Some typical values of the band gap are 5.53 eV for Lu3Ga5O12 and 11.0 eV for LiLuF4.